Laboratory data

formula & method & value [S fraction x] \\
\hline
GaSe (R3m): Approximate sulfur fraction x in GaSe1-xSx at which elastic constants change discontinuously, as the rhombohedral gamma stacking gives way to the hexagonal beta stacking with rising x & experiment & 0.4 \\